Band gap
- Cs₂FeP₂Se₆: 2.02 eV
- manganese selenophosphate: 2.27 eV
- Pb₂Pd(SeO₃)₂Cl₂: 1.96 eV
- Na0.2K0.8AsSe2: 2.07 eV
- RbCuZrSe₃: 0.95 eV
- SnS1.7Se0.3: 1.87 eV
- scandium(III) selenide (Sc₂Se₃): 2.13 eV
- silver gallium diselenide (AgGaSe₂): 1.8 eV
- Ba₂AsSbSe₅: 1.43 eV
- zinc monoselenide: 2.7 eV